Sr0.5Rb0.5BiO3 is a metal (E_g = 0 eV).

For KSrPS4, the forbidden gap is about 3.92 eV.